Values from experiment

In the laboratory, Mg(GaO2)2 (Fd-3m, powder) shows a unit cell of a = 8.298 Å.
In the laboratory, Cr2NiS4 (C2/m, powder, 1.8 K) shows a unit cell of c = 5.862 Å.
In the laboratory, CsUCuSe3 (Cmcm, 153 K) shows a unit cell of a = 4.144 Å.
According to lab measurements, C5H6ON3Cl (P21/c, 100 K) has a unit cell of 10.41 Å³ per atom.
According to lab measurements, Cr2B3 (Cmcm, powder) has a unit cell of a = 3.018 Å, b = 18.13 Å, c = 2.951 Å.
According to lab measurements, Co3Mo (P63/mmc) has a unit cell of a = 5.125 Å, c = 4.112 Å, 11.69 Å³ per atom.
In the laboratory, SnN2 (Pa-3) shows a unit cell of a = 5.068 Å.
According to lab measurements, Eu2Pt2Ga (C2/c, powder) has a unit cell of a = 9.877 Å.